Measured properties

compound, source, Néel temperature [K]
"CeCoGe3 (I4mm, of the Ce moments, from the heat capacity, for Ce)", measured, 21